Band gap
- CdSiAs2: 1.55 eV
- Sr3SiO: 0.84 eV
- ScSi: 0 eV
- SiSbTe3: 0.6 eV